Values from experiment

Experiment gives V2O5 (Pmmn, powder, layered V2O5 (PDF 41-1426)) a highest zone-centre phonon of 996 cm⁻¹. Experiments find that Ge0.932Sn0.068 (Fd-3m, diamond-type random alloy) has a highest zone-centre phonon of 295.4 cm⁻¹. Experiment gives Sr2CoTeO6 (P21/c, powder, 295 K) a highest zone-centre phonon of 753 cm⁻¹. Experiment gives RbN3 (I4/mcm) a highest zone-centre phonon of 2008 cm⁻¹. Experiment gives Ba3.5Fe(CN)3 (P63) a highest zone-centre phonon of 1553 cm⁻¹. Experiment gives SmVO4 (I41/amd, powder) a highest zone-centre phonon of 873 cm⁻¹. Experiments find that KNbO3 (R3m) has a highest zone-centre phonon of 600 cm⁻¹. Experiments find that TiFeBi0.8Sm0.2PbO6 (P4mm) has a highest zone-centre phonon of 674.3 cm⁻¹.